Hg3Se2Cl2's energy gap is 3.2 eV. Cs3Sb1.86Bi0.14Cl9 is a semiconductor with an energy gap of 2.88 eV. CsTl0.9Cl3 (Eg = 2.5 eV) is a semiconductor. Cs2SnCl4.86Br1.14 is characterized by an energy gap of 4.03 eV. Li6PS5Cl is a wide-gap material. Its energy gap is 3.88 eV. It takes 2.34 eV to lift an electron across the energy gap of GdBi2ClO4. The valence and conduction bands of Sr2ZnO2Cl2 are separated by approximately 3.66 eV. Ba3FeS4Cl has a 1.65 eV energy gap. CuAlBr3Cl is a wide-gap material whose energy gap is about 4.39 eV. The conduction band of Pb2NbO2(SeO3)2Cl lies about 3.67 eV above its valence band.